BiOBr0.375I0.625
Band gap: 1.76 eV

BiOBr0.875I0.125
Band gap: 2.0 eV

CsPbBr0.6Cl2.4
Band gap: 2.79 eV

BiI0.3Br0.7
Band gap: 0.2 eV